BaPS3 possesses a bandgap of about 4.3 eV. Consider CsAgPSe3, which has a bandgap of 2.55 eV.